The band gap of Ba₈Si₄₆ is 0 eV, as it is metallic. Barium molybdate(VI) (BaMoO₄) has a band gap of 4.43 eV.